Table 9. Band-gap energy of some solids
Material	E_g (eV)
CsHf0.5W1.5O6	3.5
KHfCuS₃	1.7